Laboratory data

formula, source, unit cell
"Gd3Ni5Al19 (Cmcm, 293 K)", experimental, "a = 4.09 Å, b = 15.99 Å, c = 27.09 Å"
Ba2Zn3P10O30 (P2/c), experimental, 13.7 Å³ per atom
Bi2Zr2O7 (Fm-3m), experimental, a = 5.39 Å
Nd2NiO4 (P42/ncm), experimental, "a = 5.48 Å, c = 12.06 Å, 12.9 Å³ per atom"
"H9C4N (Pbca, 207 K)", experimental, "a = 5.31 Å, b = 10.78 Å, c = 16.43 Å, 8.4 Å³ per atom"
"H15W3C3S4N3 (P-1, 173 K)", experimental, 11.1 Å³ per atom
"CuGaSeTe (I-42d, film)", experimental, "a = 5.81 Å, c = 11.52 Å"
"C5H12O8N8 (I-4, 293 K)", experimental, "a = 9.65 Å, c = 6.33 Å, 8.9 Å³ per atom"
"BiH9C3 (P-1, 150 K)", experimental, 11.3 Å³ per atom
"C5H7F3NO2V (P-1, 93 K)", experimental, 9.5 Å³ per atom
Ba5Ga5Sn (P-6m2), experimental, "a = 5.99 Å, c = 10.86 Å"
"NiAl2O4 (Fd-3m, powder)", experimental, a = 8.05 Å